The band gap is 0.16 eV for Cd0.2595Hg0.7405Te, 0.2 eV for Bi2Te1.5S1.5, 0.69 eV for ditellurium iodide, 0.77 eV for Co₂Ge₃Te₃, 2.03 eV for Hg₂TeBr₃ and 1.93 eV for Hg₃Te₂I₂.